Some typical values of the band gap are 1.5 eV for CuTaN₂, 1.72 eV for Cu₂BaSnSe₄, 1.41 eV for CsCu₅S₃ and 2.58 eV for Dy₄GaSbS₉.